Band gap
- NaAsS₂: 2.23 eV
- Pb2.8SBr1.8I1.9: 2.29 eV
- HfS0.4Se1.6: 1.35 eV
- SrZnGeS₄: 3.63 eV
- LaS0.813Se0.187F: 2.53 eV
- SnIn₄S₈: 2.0 eV
- LaFS0.25Se0.75: 2.28 eV
- TlV₆S₈: 0 eV
- AgHgAsS₃: 1.9 eV
- Ga0.878In0.122As0.113Sb0.887: 0.58 eV